Band gap
- nickel(II) niobate: 2.2 eV
- nickel orthophosphate: 4.74 eV